| Material | Band-gap energy (eV) |
|---|---|
| KAl0.33Te1.67O6 | 2.05 |
| KCdCO3F | 5.11 |
| KHgSb | 0.2 |
| KTbSe4 | 1.65 |
| potassium pentadecaphosphide (KP15) | 1.8 |
| KTaN2 | 2.5 |